The band gap of Ga0.25Al0.75As (2.0 eV) is narrower than that of LiGaGe₂Se₆ (2.64 eV). Eg(Li0.95Zn0.05Ge1.95Ga0.05N3) = 3.81 eV. Another example is Zn0.76Ga0.24N0.24O0.76, with a band gap of 2.83 eV. Going from Ga2Se0.6Te2.4 to CFTS (Cu₂FeSnS₄), the band gap rises from 1.2 eV to 1.5 eV. The valence and conduction bands of AgFeSe₂ are separated by 0.23 eV. What is the band gap of Bi₂Fe₄O₉? It is about 2.1 eV. With a band gap of 1.95 eV, K₂FeGe₃Se₈ is a semiconductor. With a band gap of 0.18 eV, Al₂(FeSi)₃ is a narrow-gap material.